Measured properties

Experiments find that MnHg (P4/mmm) has a unit cell of a = 3.29 Å, c = 3.31 Å, 17.9 Å³ per atom.
Experiment gives C7H5NO5 (P-1, 120 K) a unit cell of a = 5.12 Å, b = 8.78 Å, c = 9.27 Å.
Experiments find that BaSi3SnO9 (P-6c2) has a unit cell of a = 6.73 Å, c = 9.84 Å, 13.8 Å³ per atom.
Experiments find that LiGaO2 (Pna21, powder, beta, orthorhombic, Pna2_1 setting) has a unit cell of a = 5.41 Å, b = 6.38 Å, c = 5.01 Å.
Experiments find that Ni2P (P-62m, powder) has a unit cell of a = 5.87 Å, c = 3.39 Å.
Experiments find that C2H3ON (P21/c, 123 K) has a unit cell of 8.3 Å³ per atom.
Experiment gives Ir0.78Mo0.22 (Fm-3m) a unit cell of a = 3.86 Å.
Experiments find that H10WC2S4N2 (P212121, 293 K) has a unit cell of a = 8.64 Å, b = 9.32 Å, c = 11.83 Å, 12.5 Å³ per atom.
Experiment gives Zn4As2O9 (P21/c) a unit cell of 11.9 Å³ per atom.
Experiments find that HgBr2 (Cmc21) has a unit cell of a = 4.63 Å, b = 6.8 Å, c = 12.48 Å.
Experiments find that C5H8Cl8Nb2O5 (P21/c, 173 K) has a unit cell of a = 8.89 Å, b = 15.21 Å, c = 13.65 Å.
Experiment gives C6H10O3 (C2/c, 293 K) a unit cell of 8.6 Å³ per atom.
Experiments find that KBaPSe4 (Pnma) has a unit cell of a = 11.97 Å, b = 6.97 Å, c = 10.39 Å, 31.0 Å³ per atom.
Experiments find that KLuS2 (R-3m) has a unit cell of a = 3.95 Å.
Experiments find that Li4Ti5O12 (Fd-3m) has a unit cell of a = 8.35 Å.
Experiment gives PuPd3 (Pm-3m, cubic AuCu3 type) a unit cell of a = 4.11 Å.
Experiment gives CaCo1.86As2 (I4/mmm) a unit cell of a = 3.98 Å, c = 10.27 Å.
Experiments find that Ba2NiAg2(SeO)2 (I4/mmm, powder, 5 K) has a unit cell of a = 4.21 Å, c = 19.89 Å.
Experiment gives C10H4F3O3 (P-1, 150 K) a unit cell of 11.4 Å³ per atom.
Experiments find that SmCoO3 (Pnma, nanostructure) has a unit cell of a = 5.35 Å, b = 7.5 Å, c = 5.29 Å.
Experiment gives Sr2YCoCu2O7 (Ima2) a unit cell of a = 22.8 Å, b = 5.45 Å, c = 5.41 Å, 12.9 Å³ per atom.
Experiments find that NbGa3 (I4/mmm, 293 K) has a unit cell of a = 3.79 Å, c = 8.7 Å, 15.7 Å³ per atom.
Experiments find that Co3Ta (Pm-3m, 295 K) has a unit cell of a = 3.65 Å.
Experiment gives Li15Si4 (I-43d, 123 K) a unit cell of a = 10.63 Å, 15.8 Å³ per atom.
Experiments find that K2TeBr2.4I3.6 (P21/c) has a unit cell of a = 7.81 Å, b = 7.93 Å, c = 13.58 Å.
Experiment gives Cu6Sn5 (C2/c) a unit cell of 17.8 Å³ per atom.
Experiment gives HoCoSi (Pnma, polycrystal, 295 K) a unit cell of a = 6.8 Å, b = 4.13 Å, c = 7.11 Å.
Experiments find that InCu(PSe3)2 (P-31c) has a unit cell of a = 6.39 Å, c = 13.34 Å.
Experiment gives Zr2Co4P3 (P-62m) a unit cell of a = 12.1 Å, c = 3.66 Å, 12.9 Å³ per atom.
Experiments find that Bi4Au2O9 (Pbca) has a unit cell of a = 5.89 Å, b = 34.67 Å, c = 8.85 Å, 15.1 Å³ per atom.
Experiment gives BaCo2As2O8 (R-3, 293 K) a unit cell of a = 5.01 Å, c = 23.49 Å, 13.1 Å³ per atom.
Experiment gives LaCrO3 (Pnma, powder) a unit cell of a = 5.48 Å, b = 7.76 Å, c = 5.52 Å.